K2BaSnS4 is known to have a band gap of 3.09 eV.

CsSn2Br5 is a wide-gap material with a band gap of about 3.3 eV.

The accepted value for the band gap of SnBr2 is 3.4 eV.

The band gap in BaSn(PO4)2 amounts to 3.65 eV.

The accepted value for the band gap of BaZr0.5Sn0.5O3 is 4.2 eV.

Pb0.8Sn0.2S has a band gap of 1.22 eV.